Laboratory data

| composition | value [Mn fraction x], experimental |
|---|---|
| HgSe (F-43m, 4.2 K): Fraction x of Hg replaced by Mn at which Hg1-xMnxSe changes from a zero-gap semiconductor with inverted bands (lower x) to a positive-gap one with normal band order (higher x), at 4.2 K | 0.06 |